It takes around 2.38 eV to lift an electron across the forbidden gap of MgEr₂S₄.

The forbidden gap of Mg₂GeSe₄ (2.02 eV) is narrower than that of lithium magnesium nitride (3.3 eV).

LaMg is a metallic conductor, and has no forbidden gap.